SrSnP has a band gap of 0 eV. It is a metal. YOs₄P₁₂ is a metallic conductor, and has no band gap. Lithium phosphate (Li₃PO₄) is an insulator with a band gap of about 8.0 eV. CuGe₂P₃ is known to have a band gap of approximately 0.9 eV.